La5Cu6.33O4S7 has a 2.0 eV band gap.

The accepted value for the band gap of Sr2ScO3CuS is about 3.17 eV.